Ge0.969Ga0.026Mo0.005O2 has a 4.6 eV band gap. E_g(AgGa0.5In0.5Se2) = 1.4 eV.